The valence and conduction bands of zinc diarsenide (ZnAs₂) are separated by 0.92 eV.

For AsRh, the band gap is zero.

Arsenic's band gap is 0.3 eV.

For RbEr₂AsS₇, the band gap is 2.42 eV.

EuAuAs is a metallic conductor, and has no band gap.

For FeAsSe, $E_g$ = 0.6 eV.